How wide is the forbidden gap in EuScCuS3? It's around 1.63 eV. The forbidden gap of Cu2PbSiS4 is approximately 1.69 eV. Cu3GdS3 exhibits a forbidden gap of around 1.62 eV. Consider CuSbSe2, which has a forbidden gap of around 1.1 eV. With a forbidden gap of 1.78 eV, Cu3YS3 is a semiconductor. The forbidden gap is 2.41 eV in CuGa0.95In0.05S2, against 1.34 eV in Cu0.8Ag0.2In5S8. How wide is the forbidden gap in CsCuS6? It's 2.2 eV. Another example is Cu2O, with a forbidden gap of 2.1 eV. CuSCN ($E_g$ = 3.5 eV) is a wide-gap material.